titanium trisulfide (TiS3)
Bandgap: 1.07 eV

CdS (wurtzite)
Bandgap: 2.42 eV

BaZnSnS4
Bandgap: 3.25 eV

Mn0.5Cd0.5S
Bandgap: 2.24 eV

Cu2BaGeS4
Bandgap: 2.49 eV

CsCuTeS3
Bandgap: 2.15 eV